How wide is the bandgap in BaCu₃InS₄? It's 2.02 eV.

The bandgap in Ba2As2S4.8Se0.2 amounts to 1.92 eV.